With a band gap of approximately 2.28 eV, Cu0.665Ga0.635Ge0.36S2 is a semiconductor. With a band gap of around 5.47 eV, Li2MgGeO4 is an insulator. BiGdO3 is known to have a band gap of approximately 2.25 eV. What is the band gap of GdRh2Si2? It has none, as it is a metal. The valence and conduction bands of Gd2Ti2S2O5 are separated by around 1.88 eV. For Rb2Gd4Cu4S9, $E_g$ = 1.94 eV.